Y3GaS6's band gap is 2.88 eV. Ga2Mo2C has a band gap of 0 eV. It is a metal. The band gap of Sr2GaSbO6 is 3.83 eV. Lu2CoGa8 has no band gap: it is a metal.